CaNi2
Band-gap energy: 0 eV

TaNi2Al
Band-gap energy: 0 eV